Cu₃Al₂ is a metallic conductor, and has no band gap. (Al0.17Ga0.83)2O3 (Eg = 4.98 eV) is a wide-gap material.